Li₂In₂SiS₆ has a wider band gap (3.61 eV) than tetraindium triselenide (In₄Se₃) (0.65 eV).

The band gap of silver indium selenide (AgInSe₂) is 1.23 eV.

In₃Ir is metallic, so its band gap is 0 eV.

The band gap is 3.24 eV in Cs₂InP₂S₇, against 2.0 eV in Al0.28In1.72Se3.

Lithium indate exhibits a band gap of 4.0 eV.

Eg(Na₂In₂SiS₆) = 3.27 eV.

Indium monoselenide (InSe)'s band gap is 1.25 eV.

Take the band gap of Na₃In₂P₃ to be 1.27 eV.